Ga0.995B0.005Se is known to have a bandgap of 1.96 eV. E_g(Cd0.56Mg0.44Se) = 2.7 eV. GePb₄Se₅ is a narrow-gap material whose bandgap is approximately 0.35 eV. PdSe exhibits a bandgap of 0.2 eV. The bandgap of AuSe (0.6 eV) is narrower than that of Cu₂CdGeSe₄ (1.2 eV).